| Compound | E_g (eV) |
|---|---|
| DyV₂BiO₈ | 2.66 |
| C₂₄H₆₆N₆O₃Bi₃I₁₇ | 1.59 |